CeNbO4
Bandgap: 3.25 eV

NaBiO3
Bandgap: 2.6 eV

La2Mn2Se2O3
Bandgap: 1.38 eV

Eu2SiO4
Bandgap: 2.5 eV

Nd2Hf2O7
Bandgap: 5.0 eV

Ca5Mg4(VO4)6
Bandgap: 2.59 eV